Band gap
- Sb₂Zr₃: 0 eV
- Ni₅Zr: 0 eV
- Re₂Zr: 0 eV
- Pd₂ZrIn: 0 eV
- BaZrS₃: 1.81 eV
- Li0.02Mg0.99Zr0.99N2: 2.0 eV